Take the band gap of Sr2ZnO2Cl2 to be around 3.66 eV. Sr2Co(BO3)2 is known to have a band gap of about 3.5 eV. For SrNi2As2, the band gap is zero. SrCdGeSe4 is characterized by a band gap of about 1.9 eV.